| Compound | $E_g$ (eV) |
|---|---|
| SrNdCuS3 | 1.94 |
| Cu0.7Zn0.3 | 0 |